Table 4. Band-gap energy of some solids
Material	E_g (eV)
Y2S3	2.58
MgDy2S4	2.38
Yb2S3	2.38
CdHgC4(SN)4	3.27
Ba4Hf1.056Zr2.944S12	1.88
EuZrS3	1.09